The gap is 2.35 eV for Eu₂ZnGe₂S₆O, 1.2 eV for Cu₃BiS₃, 3.6 eV for Na₂Zn₂S₃, 3.2 eV for CdAlInS₄, 4.4 eV for CaS, 2.35 eV for Rb₆Ta₄S₂₅, 2.53 eV for LaFS0.81Se0.19, 2.29 eV for Cu0.635Ga0.62Ge0.375S2, 2.2 eV for Tl₃PS₄ and 2.0 eV for La₅Cu₆O₄S₇.